Another example is Tb2O3, with a band gap of 3.8 eV. TbV2BiO8 is a semiconductor with a band gap of 2.62 eV. Tb4O4Se3's band gap is around 1.38 eV. For Mo6S8Tb, the band gap is zero.